Forbidden gap
- La3Ir3O11: 0.06 eV
- lanthanum vanadate (LaVO4): 3.5 eV
- Ba3LaNb3O12: 4.07 eV
- KLaGeS4: 3.4 eV